compound & method & value [emu/g] \\
\hline
Ni (Fm-3m, polycrystal, 295 K): Drop in the room-temperature saturation magnetization of nanocrystalline Ni on adding 6.8 wt% (2.3 at.%) W, from 55.4 emu/g without W (positive means a decrease) & experiment & 15.1 \\